Experimental results

By experiment, one obtains for LaP3O9 (C2221, from the absorption and Stokes shift) a Ce3+ emission energy of 4.1 eV.